composition & method & value [eV] \\
\hline
ZnSnP2 (I-42d, powder): Band gap reached by partly disordered ZnSnP2 (Zn/Sn long-range order parameter 0.54, gap 1.37 eV) after a week's annealing at up to 600 °C raised its chalcopyrite-type Zn/Sn order & experiment & 1.54 \\
CsCl (Pm-3m): Photon energy of the middle of three luminescence bands seen in Br-doped CsCl, in a study of excitons localized at Br ions (emission after lattice relaxation, not an absorption edge or band gap) & experiment & 4.34 \\
CaF2 (Fm-3m, powder, 293 K): Photon energy of the lower of two narrow Mn2+ 3d5 to 3d4 4s excitation bands inside the band gap of CaF2, at 293 K, in a series with 0.01-2.47 wt% Mn in the starting mixture & experiment & 7.9 \\
CuI (F-43m, zincblende, 300 K): bowing of excitonic E0 transition, E0 = linear - b x(1-x) & experiment & 0.5 \\
GaSe (P63/mmc): Photon energy of the lower of two sub-gap absorption features attributed to boron impurity states in GaSe with nominally 0.3% of the Ga (not Se) replaced by B & experiment & 1.05 \\
ZnO (Fm-3m): Indirect band gap of high-pressure rocksalt ZnO; narrower than the 3.37 eV direct gap that the same review quotes for wurtzite ZnO at 300 K & experiment & 2.7 \\
GaN (P63mc, 4 K): Depth below the conduction-band minimum (positive = below the edge) of the (0/-) level of the N split interstitial (N-N)N, where it pins the Fermi level, +/-0.1 eV, from the photoexcitation threshold of its EPR signal; about 1e18 cm-3 defects & experiment & 1 \\
Na3Sb (P63/mmc, film): Electron affinity (vacuum level minus conduction-band minimum) of a Na3Sb photocathode film with no defined face: lower end of the 2.0 to 2.4 eV range estimated from measured photoemission & experiment & 2 \\